| Compound | E_g (eV) |
|---|---|
| europium telluride | 2.0 |
| PdSbTe | 0 |
| Tl₂SnTe₅ | 0.25 |
| AgTe | 0.73 |
| Cu0.88Ag0.1InTe2 | 0.96 |
| tetraindium tritelluride (In₄Te₃) | 0.48 |
| Hg0.8Cd0.2Te | 0.17 |
| TeY | 0 |
| Bi₂TeSe₂ | 0.25 |
| niobium tetratelluride | 0 |